ZrSiO₄ is an insulator. Its bandgap is approximately 6.5 eV.

Zr2.86N3.52O0.48 exhibits a bandgap of about 1.75 eV.

For Zr₃Al₂, the bandgap is zero.

The accepted value for the bandgap of ZrTe₅ is approximately 0.07 eV.

ZrSi₂ has no bandgap: it is a metal.

The bandgap of ZrTiO₄ is around 3.65 eV.